Some typical values of the band gap are 3.5 eV for KCa2Nb3O10 and 2.35 eV for Rb1.54Cu0.77Ti7.23O16.